Laboratory data

- Si (Fd-3m, powder): Lattice constant c of tetragonal β-tin Si formed from diamond-cubic Si, at the transition pressure (11.3 to 12.5 GPa) and room temperature: value (experimental) 2.578 A
- TiPd (Pm-3m): Lattice constant c (the long axis) of the orthorhombic B19 (Pmma) martensite into which CsCl-type TiPd transforms on cooling: value (experimental) 4.86 A
- NiSi (Pmmn, polycrystal, 295 K): Lattice constant a (the longer axis of the pseudo-square plane) of Pmmn NiSi under 5.1 GPa of hydrostatic pressure at room temperature, down from 3.2742 A at zero pressure: value (experimental) 3.257 A
- SnP (I4mm, nanostructure): Mean nearest-neighbour Sn-P bond length (uncertainty 0.13 A, about three P neighbours per Sn) in nanocrystals of the trigonal (P-3m1) polymorph of SnP: value (experimental) 2.69 A
- Pd (Fm-3m, 300 K): Cubic lattice constant a of fcc Pd compressed to 53.5 GPa at 300 K (quasi-hydrostatic, KCl medium): value (experimental) 3.669 A
- FeSe2 (Pnnm): Lattice constant c (Pnnm) under 24.4 GPa at room temperature (3.5859 A at ambient pressure): value (experimental) 3.409 A
- GaN (P63mc, film): Length of the Sc-N bond along c in wurtzite ScxGa1-xN at x = 0.059, longer than the 1.960 A of the same Ga-N bond in pure GaN: value (experimental) 2.08 A
- Si (Fd-3m): Elongation of the first-shell Ge-Si bond around a dilute Ge impurity in Si, relative to the host's Si-Si bond (positive means longer): value (experimental) 0.029 A
- Nb3Sn (Pm-3n, polycrystal): Distance from a Ti dopant on the Nb site to its 2 nearest Nb neighbours along the chain, in Nb3Sn with 1.73 at.% Ti and 23.4 at.% Sn (Nb-Nb in undoped Nb3Sn by the same method: 2.645 Å): value (experimental) 2.67 A
- LaAlO3 (Pm-3m): Lattice constant a of cubic LaAlO3 compressed to a hydrostatic pressure of 19.32 GPa: value (experimental) 3.6913 A
- SnO2 (Pa-3, powder): Nearest-neighbour Sn-O bond length (six oxygen neighbours) in pyrite-type (Pa-3) SnO2 held at 44.5 GPa (absolute value): value (experimental) 1.975 A
- C22H14 (P-1, powder): Lattice constant b (longer axis in the herringbone layer) of pentacene at 0.88 GPa hydrostatic pressure, down from 7.813 A at ambient pressure: value (experimental) 7.558 A
- P2W (C2/m, Cmc21 setting): Lattice constant a of the orthorhombic Cmc21 polymorph (beta-WP2), the alternative to monoclinic C2/m alpha-WP2; absolute value in the standard Cmc21 setting, not a difference: value (experimental) 3.1649 A
- W2C (P-31m): Lattice constant a of the metastable orthorhombic (zeta-Fe2N type, Pbcn) form of W2C at room temperature; this axis corresponds to c of the hexagonal tungsten sublattice and of the P-31m form: value (experimental) 4.719 A
- Pt (Fm-3m): Change of the first-to-second layer spacing from the bulk value at the clean (1x2) missing-row reconstructed Pt(110) surface (negative: contraction; uncertainty 0.10 A): value (experimental) -0.27 A
- Ce (Fm-3m): Lattice constant c of orthorhombic Cmcm (alpha-uranium type) alpha'-Ce at 58 kbar: value (experimental) 5.215 A
- CeO2 (Fm-3m): Ce-O nearest-neighbour bond length in CeO2 with 20% of the Ce replaced by La: value (experimental) 2.334 A
- AlN (P63mc, powder): Approximate c lattice constant of O-doped AlN powder, which stays almost unchanged as total oxygen rises from 0.84 to 1.67 wt% (about 2.2 to 4.3 O per 100 AlN), while a expands: value (experimental) 4.9807 A
- BaTiO3 (R3m, film): Common in-plane pseudocubic lattice constant (+/-0.01 A) of a (001) BaTiO3/BaZrO3 superlattice of period 6.6 nm (64% BaZrO3 by thickness) at room temperature; between bulk BaTiO3's 3.992 A and bulk BaZrO3's 4.192 A: value (experimental) 4.14 A
- InN (P63mc, film): Mean In-N nearest-neighbour bond length with 60% of the In in InN replaced by Ga (uncertainty 0.01 A; 2.15 A in pure InN): value (experimental) 2.12 A
- Ba2MnWO6 (Fm-3m, powder, 295 K): Mean W–(O/N) bond length, averaged over the disordered anion site, with N replacing 1.58 of the 6 O atoms per formula unit; longer than the W–O bond of 1.923 Å in undoped Ba2MnWO6: value (experimental) 1.947 A
- CuGeO3 (Pmma, powder, 78 K): Ni–O bond length to the four equatorial oxygens for Ni on the Cu site at 2% Ni, longer than the host's Cu–O bond of 1.942 Å: value (experimental) 1.96 A
- MnTe (P63/mmc, powder, 250 K): Lattice constant a of antiferromagnetic MnTe at 250 K under 0.5 GPa hydrostatic pressure: 4.126 A, down from 4.139 A at ambient pressure and 250 K: value (experimental) 4.126 A
- Cu3Sn (Pmmn): Cubic lattice constant of the high-temperature Fm-3m (D03, BiF3-type) γ phase of Cu3Sn, 16 atoms per cell, measured hot in its stability range and not at room temperature: value (experimental) 6.1176 A
- Sn4Au (Ccce): Measured lattice constant a (in the layer plane) of AuSn4 described in the Aea2 structure (space group 41, layers stacked along c); the value itself, not a change from Ccce: value (experimental) 6.5124 A
- TaSe2 (P63/mmc, powder, 3 K): Lattice constant c (one layer per cell) of TaSe2 in the octahedral 1T form (P-3m1 average cell) at 3 K, against 12.652 Å for the two-layer cell of the 2H form: value (experimental) 6.2563 A
- Bi2TeSe2 (R-3m, powder): Lattice constant a (hexagonal axes) of rhombohedral Bi2Se2Te compressed to 1.8 GPa: value (experimental) 4.1779 A
- TiSi2 (Cmcm, film): Zr-Si bond length to the six nearer Si neighbours of a Zr atom in C49 TiSi2 with 20% of the Ti replaced by Zr (±0.01 Å); shorter than the 2.74 Å measured for this shell in a pure ZrSi2 film: value (experimental) 2.68 A
- Mn4Al11 (P-1): Distance between neighbouring M1 (36% Cr) and M2 (51% Cr) metal sites in Mn4Al11 with 43.5% of the Mn replaced by Cr (Mn2.26Cr1.74Al11). The source quotes 3.198 A from earlier work for undoped Mn4Al11: value (experimental) 3.199 A
- In2O3 (R-3c, powder): Lattice constant c of Pbcn In2O3 (4 formula units per cell) made from the R-3c phase and recovered to ambient pressure; the R-3c phase has a = 5.4814 A, c = 14.4998 A (6 formula units): value (experimental) 5.5898 A
- B2Mo (P6/mmm): Lattice constant a of AlB2-type MoB2 under a pressure of 90 GPa at room temperature: value (experimental) 2.884 A
- GeS2 (I-42d): Lattice constant a of GeS2 when it takes the HgI2-type P42/nmc structure (high-pressure phase GeS2-III, Z = 2) in place of I-42d; the value of the P42/nmc phase itself, not a difference: value (experimental) 3.4691 A